SrCd2P2 is known to have a band gap of about 1.29 eV. SrCuO2 and Sr3Ti2O7 have band gaps of 1.42 and 3.2 eV, respectively. The band gap in Sr3Ti2O5F4 amounts to approximately 3.51 eV. The band gap in tristrontium aluminate (Sr3Al2O6) amounts to around 6.3 eV. Sr5Ta4O15 is a wide-gap material with a band gap of 4.75 eV. Strontium iron niobate's band gap is about 2.06 eV. SrFe4Sb12 is a metal, with no band gap. Sr2Ti0.6Mn0.4O4 has a band gap of 1.8 eV. SrGa2Te4 is characterized by a band gap of about 0.93 eV.